How wide is the bandgap in As0.7P0.3? It's around 0.28 eV.

The bandgap in palladium phosphide sulfide amounts to 1.4 eV.

CaPt3P is a metal (Eg = 0 eV).

What is the bandgap of LaCd3P3? It is 0.73 eV.